The bandgap is 0 eV for LuRh4B4, 0 eV for Rh3Y7, 0 eV for MoRh2, 0 eV for ruthenium metal, 0.1 eV for CeRu4As12, 0.3 eV for Al2Ru, 0 eV for B2Ru3Th, 0 eV for Nb2Ru3, 0.9 eV for ruthenium diselenide and 0 eV for HfRuP.